Values from experiment

According to lab measurements, BeTe (F-43m) has a unit cell of a = 5.617 Å.

In the laboratory, Bi4BrI3O4 (P4/nmm) shows a unit cell of a = 3.983 Å, c = 9.098 Å.

According to lab measurements, Ge0.957Si0.043O2 (P3221, 295 K) has a unit cell of a = 4.981 Å, c = 5.627 Å.

In the laboratory, Cd2P3I (C2/c) shows a unit cell of a = 8.255 Å, b = 9.304 Å, c = 7.514 Å.